{"formula": "TiSe2 (P-3m1): Mean change with hydrostatic pressure of the van der Waals gap height (spacing along c between the Se planes of adjacent layers) in 1T-TiSe2; negative means it shrinks. From 2.937 Å at 0 GPa and 215 K to 2.677 Å at 3.12 GPa and 110 K, both without the charge density wave", "source": "lab-measured", "value [Å/GPa]": -0.083}